| Crystal | $E_g$ (eV) |
|---|---|
| LaBi₂ClO₄ | 2.79 |
| silica (SiO₂) | 9.0 |
| lanthanum monoxide (LaO) | 0 |
| BaCoSO | 1.3 |
| BaZnBO₃F | 5.56 |
| Sr0.93La0.07TiO3 | 3.15 |